ZnAs2
Bandgap: 0.92 eV

ZnAg
Bandgap: 0 eV

ZnS0.5Te0.5
Bandgap: 2.36 eV

Ba2ZnS3
Bandgap: 3.18 eV